{"formula": "Ga2O3 (R-3c, along c, 273 K)", "source": "lab-measured", "linear thermal expansion coefficient [10⁻⁶/K]": 9.347}
{"formula": "Sr2NbAlO6 (Fm-3m, 300 K)", "source": "lab-measured", "linear thermal expansion coefficient [10⁻⁶/K]": 8.5}
{"formula": "MgSO4 (Pnma, powder, along c, 300 K)", "source": "lab-measured", "linear thermal expansion coefficient [10⁻⁶/K]": 11.6}
{"formula": "Co0.4Zn0.6O (Fm-3m, 298 K)", "source": "lab-measured", "linear thermal expansion coefficient [10⁻⁶/K]": 11.7}